Table 8. Band gap of some solids
Material	Eg (eV)
RbCdCO3F	5.35
RbCuZrS3	1.44